Laboratory data

Experiment gives Cu3N0.98O0.05 (Pm-3m) a unit cell of a = 3.815 Å.

Experiment gives CuBC4N4 (P-43m) a unit cell of a = 5.431 Å.

Experiments find that Cs2LiFeC6N6 (Fm-3m) has a unit cell of a = 10.571 Å, 18.46 Å³ per atom.

Experiment gives BaCo1.5Ir0.5As2 (I4/mmm, 295 K) a unit cell of a = 3.986 Å, c = 12.675 Å.